Table 3. Gap of some solids
Material	Eg (eV)
BiTeI	0.38
Zn0.88Mn0.12Te	2.32
In2Cu0.9AgTe4	0.89
RuTe2	0.25
CsZnHoTe3	2.12
Th3As4	0.43
Ge12Pt4Th	0
ThBe13	0
ThNCl	3.79
ThIrSi	0